Forbidden gap
- Sr2CuO3: 1.5 eV
- CsCe2CuSe4: 1.55 eV
- YMg2Cu9: 0 eV
- CeInCu2: 0 eV
- Cu2ZnSn0.5Ge0.5S4: 1.94 eV
- CuBi(PSe3)2: 1.2 eV
- KHfCuS3: 1.7 eV
- LaNi2Cu3: 0 eV
- CuGaSSe: 2.08 eV
- Cu2.95SbSe4: 0.29 eV